For NH4H2PO4, Eg = 6.8 eV.

It takes 2.0 eV to lift an electron across the bandgap of MgGeP2.

CeZn3P3 is a narrow-gap material with a bandgap of approximately 0.37 eV.

For LaNiPO, the bandgap is zero.

BaPS3 is a wide-gap material with a bandgap of 4.3 eV.

Na3In2P3's bandgap is 1.27 eV.